Table 4. Bandgap of some solids
Material	E_g (eV)
Nb2SnO6	2.3
BaCu2Ge0.3Sn0.7Se4	1.57
NbSn2	0
SnMo6Se8	0